What is the band gap of SnS1.88Se0.12? It is 2.01 eV. CsCuS₆ is characterized by a band gap of around 2.2 eV. $E_g$(CsBa₂SnS₄Cl) = 2.6 eV. FeC₂(SN)₂ is a wide-gap material. Its band gap is 3.2 eV.